Experimental results

formula, source, Debye temperature [K]
Rb (Im-3m), measured, 56.5
"Pb0.6Sn0.4Se0.6Te0.4 (Fm-3m, elastic)", measured, 188.1
Hf (P63/mmc), measured, 252
"Sr3ZnPtO6 (R-3c, powder, calorimetric)", measured, 396